How wide is the forbidden gap in YMn2O5? It's about 1.21 eV. Yttrium monosulfide has a forbidden gap of 0 eV. It is a metal. Mg2YVO6 possesses a forbidden gap of 2.9 eV. Y2Co17 is a metallic conductor, and has no forbidden gap. $E_g$(yttrium(III) hydride (YH3)) = 2.45 eV. Yttrium palladium bismuthide (YPdBi) ($E_g$ = 0.1 eV) is a narrow-gap material.